The band gap of potassium trifluoronickelate (KNiF₃) is 6.2 eV.

RbCdCO₃F has a wider band gap (5.35 eV) than silver fluoride (2.8 eV).

BaSF (Eg = 2.7 eV) is a semiconductor.

Another example is CsPbCO₃F, with a band gap of around 4.15 eV.

The conduction band of potassium fluoride lies 10.8 eV above its valence band.